The valence and conduction bands of CsGdZnS3 are separated by approximately 3.7 eV. The conduction band of GeS lies 1.65 eV above its valence band. CuGaS2 has a wider band gap (2.43 eV) than PdPS (1.4 eV).